Researchers measured Ca3GeO (Imma, powder, diffuse reflectance) and found that its band gap is 0.8 eV.

Researchers measured Cs2NaVCl6 (Fm-3m, optical absorption) and found that its band gap is 2.6 eV.